How wide is the band gap in CsInSe2? It's 2.81 eV. Cu1.92Zn0.98Ge0.18Si0.85Se4 has a 1.95 eV band gap. Nb3Se5Cl7 exhibits a band gap of around 1.49 eV. The band gap in Tl4SiSe4 amounts to about 1.7 eV. La2Mn2Se2O3 has a 1.38 eV band gap. The band gap is 1.35 eV in Hf2Se3S, against 1.13 eV in HfSe2. Going from PbSe to Fe0.17ZrSe2, the band gap rises from 0.27 eV to 0.43 eV. For YbMo6Se8, the band gap is zero.